CaCd₂P₂ (E_g = 1.58 eV) is a semiconductor. KCaF₃ is characterized by a band gap of about 10.86 eV.